What is the band gap of barium magnesium fluoride? It is 9.5 eV. It takes about 2.3 eV to lift an electron across the band gap of BaCuTeF. Take the band gap of Ba2YGaTe5 to be about 1.08 eV. BaTeH2(OF2)2 is an insulator whose band gap is 5.9 eV. The band gap of BaZr0.5Sn0.5O3 is around 4.2 eV. What is the band gap of BaC6? It has none, as it is a metal.